The band gap is 1.45 eV for Ba2As2Se5, 2.42 eV for RbEr2AsS7, 2.87 eV for La5As2S9Cl3, 0.65 eV for NaSnAs, 0 eV for CrAsRh and 0 eV for iron arsenide (FeAs).